Perchlorate of potash (KClO4) is an insulator. Its energy gap is around 6.0 eV. For BaSrInO3F, the energy gap is about 4.08 eV. What is the energy gap of SnPbO3? It is 2.8 eV. $E_g$(NdZnAsO) = 1.9 eV. Berthollet's salt is an insulator whose energy gap is around 8.0 eV. For SrMnGe2O6, the energy gap is 3.39 eV. AgAl0.2Ga0.8O2 exhibits an energy gap of around 2.31 eV. BiAgOS is a semiconductor with an energy gap of approximately 1.5 eV. What is the energy gap of Bi12O15Cl6? It is around 2.54 eV. Tantalum pentoxide (Ta2O5) is known to have an energy gap of 4.0 eV.